NaSbS2
Band gap: 1.73 eV

Na3In2P3
Band gap: 1.27 eV

NaAsSe2
Band gap: 1.87 eV

Cs2NaLu0.995Ce0.005Br6
Band gap: 6.46 eV

NaSbSe2
Band gap: 1.3 eV

Na3VS4
Band gap: 2.1 eV

NaGe3P3
Band gap: 2.06 eV

Na2Ti6O13
Band gap: 3.5 eV

NaBa4Ge3S10Cl
Band gap: 3.49 eV

NaOsO3
Band gap: 0.1 eV